PbTe0.65Se0.35 is a narrow-gap material. Its band gap is 0.3 eV. CuSbPbS1.5Se1.5 is known to have a band gap of 1.06 eV. Tetracesium lead hexabromide is a wide-gap material with a band gap of approximately 3.9 eV. For Pb3Zr5, the band gap is zero. The band gap of Pb2WO5 (C2/m) is approximately 3.9 eV. The band gap of Pb2Ru2O6.5 is 0 eV, as it is metallic.